The accepted value for the band gap of Ba₃Y₄O₉ is 5.59 eV. YCo₂ is a metallic conductor, and has no band gap.